Experimental results

## Fe3N (P6322, powder): Change in the c lattice constant per unit fraction x of N replaced by C in hexagonal ε-Fe2(N1-xCx)1-z, at fixed total interstitial content (negative: c shrinks; a is largely unaffected). Fitted to samples richer in interstitials than Fe3N (about 1.26 to 1.38 N+C per 3 Fe in the neutron samples)
Experimental results
value: -0.057 Å per unit carbon fraction x